Some typical values of the bandgap are 1.97 eV for Cu₂WO₄ and 2.1 eV for Cu₂WS₄.